The bandgap of Au₅Al₂ is 0 eV, as it is metallic. For Al0.2Ga1.8O3, Eg = 4.79 eV. For CdAlInS₄, the bandgap is about 3.2 eV. Cuprous aluminum chloride and barium aluminate have bandgaps of 4.39 and 5.8 eV, respectively. Si₂Al₄O₄N₄ and aluminum nitride (AlN) have bandgaps of 5.0 and 6.2 eV, respectively. CeAuAl₃ is a metal, with no bandgap. CeAl₃Ni₂ is a metallic conductor, and has no bandgap. The accepted value for the bandgap of copper aluminium disulphide is 3.5 eV.